The accepted value for the bandgap of Ag2PbGeS4 is 1.68 eV. For Ti3S, the bandgap is zero. Mo6S8Tb has no bandgap: it is a metal. SnS1.7Se0.3 possesses a bandgap of 1.87 eV. Li2ZnSnS4 exhibits a bandgap of around 2.87 eV. Zn3GaInS6 possesses a bandgap of 3.26 eV. SrTb2S4 is a semiconductor. Its bandgap is about 2.88 eV. Take the bandgap of Ag3SbS3 to be 1.8 eV. KSrPS4 is characterized by a bandgap of about 3.92 eV. For LaBS3, E_g = 3.18 eV.